Table 1. Band gap of some solids
Material	Eg (eV)
MgSrSnSe4	1.8
SrGe3	0
Li3SrMnN3	1.11
Sr(ZnSb)2	0.27
Sr2CrNbO6	2.36
SrP2	1.3
Ba0.6Sr0.4TiO3	3.1
Sr2GaSbO6	3.83
Ba0.42Sr0.58Si2	1.17
SrSn(PO4)2	3.76